The band gap is 2.9 eV for Zn₂In₂O₅, 3.5 eV for InGaZnO₄, 0 eV for Yb₃In₃Ge₂Au and 1.12 eV for In8S2.82Te12.18.